The band gap of LaMg is 0 eV, as it is metallic.

MgMo6S8 has no band gap: it is a metal.

Mg3Sb1.1Bi0.9 possesses a band gap of around 0.24 eV.

For Mg2Ge, Eg = 0.54 eV.

Going from Zn0.95Mg0.05O to MgAl2S4, the band gap rises from 3.26 eV to 4.14 eV.

Eg(MgTi2O5) = 3.6 eV.

Mg is a metal (Eg = 0 eV).

MgSiAs2 is a semiconductor whose band gap is 1.83 eV.

LiMgBi's band gap is around 0.4 eV.